Task: give the experimental result for MgCo2 (P63/mmc, with a change to antiferromagnetic order near 45 K, by magnetic measurements).
Answer: Curie temperature 321 K